The band-gap energy is 1.32 eV for Dy4O4Se3, 3.28 eV for Gd2MoO6, 2.7 eV for Sr2MgMoO6 and 4.1 eV for K3Ta3Si2O13.